## La3Ga5SiO14 (P321, (0001) face, load 0.49 N)
Experimental results
Knoop hardness: 7.01 GPa

## Si3N4 (P31c, (0001) face, load 0.98 N)
Experimental results
Knoop hardness: 27.3 GPa

## InSb (F-43m)
Experimental results
Knoop hardness: 2.2 GPa

## AgCl (Fm-3m, load 1.96 N)
Experimental results
Knoop hardness: 0.0932 GPa

## La3Ga5SiO14 (P321, (0001) face, load 0.49 N)
Experimental results
Knoop hardness: 7.35 GPa

## ZnS (F-43m)
Experimental results
Knoop hardness: 1.8 GPa

## AlNi (Pm-3m, (100) face)
Experimental results
Knoop hardness: 2.16 GPa

## MgB7 (Imma)
Experimental results
Knoop hardness: 19.7 GPa